It takes approximately 3.8 eV to lift an electron across the bandgap of Sr2Ni0.6Zn0.4TeO6. Take the bandgap of PbBi0.4Sb1.6Te4 to be 0.16 eV. Lanthanum orthotellurate is known to have a bandgap of around 4.3 eV. Another example is CsZnLaTe3, with a bandgap of 2.12 eV.